| Crystal | Eg (eV) |
|---|---|
| InSbMoO6 | 2.9 |
| ThSO | 2.22 |
| Nb0.78Ta0.22CuO3 | 1.97 |
| InGaZn9O12 | 3.02 |